## TaTe2 (C2/m, film, 1 layer): Apparent STM step height above graphene of monolayer TaTe2 islands in the trigonal prismatic (1H) phase (absolute height, ±6 pm; lower than the 732 pm of coexisting octahedral 1T islands)
Lab-measured results
value: 681 pm

## Ba(FeAs)2 (I4/mmm): Fe-P bond length in BaFe2As2 with 47% of the As replaced by P (the Fe-As bond in the undoped crystal is 239.82 pm)
Lab-measured results
value: 228.9 pm